The energy gap is 2.41 eV for Cd2Hg2Br2S2, 1.84 eV for SbSeBr, 4.5 eV for CdBr2, 1.5 eV for CrSBr, 4.12 eV for KPb2Br5, 5.41 eV for DyOBr, 3.55 eV for Cs2SnCl2.68Br3.32, 2.72 eV for CdSnSBr2, 4.23 eV for PbBr2 and 2.26 eV for CsSnCl1.5Br1.5.